Table 1. Band gap of some solids
Material	E_g (eV)
RbZn2BO3Cl2	6.26
RbHfCuS3	1.7
Rb2TeBr6	2.19
Rb7Sb3Cl16	3.27